Table 8. Bandgap of some solids
Material	E_g (eV)
Sr2MnGe2OS6	3.2
BaTi2O5	3.4
Ti0.95Sb0.05O2	3.1
La2Mn2Se2O3	1.38